RhP2
Band gap: 1.0 eV

AgRhO2
Band gap: 1.7 eV

Ca3Rh4Sn13
Band gap: 0 eV

CeRhSi2
Band gap: 0 eV

CeRhSi3
Band gap: 0 eV

UAlRh
Band gap: 0 eV